For Zr2Al, the forbidden gap is zero.

CsAl0.33W1.67O6 and ytterbium orthoaluminate (YbAlO3) have forbidden gaps of 3.5 and 5.0 eV, respectively.

Gd3Ga3Al2O12 is characterized by a forbidden gap of 5.96 eV.